CeV2BiO8 has a wider bandgap (1.69 eV) than bismuth telluride bromide (0.62 eV). For Bi3Fe, the bandgap is zero. EuFBiS2 is a metal (Eg = 0 eV).